The energy gap of Li0.02Mg0.99Zr0.99N2 is 2.0 eV.

Zr2SeC is a metal (E_g = 0 eV).

The valence and conduction bands of CsZr0.5W1.5O6 are separated by around 3.5 eV.

It takes around 1.1 eV to lift an electron across the energy gap of ZrSe3.

The energy gap of ZrAs is 0 eV, as it is metallic.

ZrB12 is a metallic conductor, and has no energy gap.